{"formula": "MgB7 (Imma)", "source": "measured", "Vickers hardness [GPa]": 20.8}